Take the forbidden gap of Ba3In2Cu2S2O5 to be approximately 1.77 eV. What is the forbidden gap of Hf2InC? It has none, as it is a metal. In6S7 (Eg = 0.64 eV) is a semiconductor. Consider In1.2Ga0.8HgSe4, which has a forbidden gap of 1.79 eV.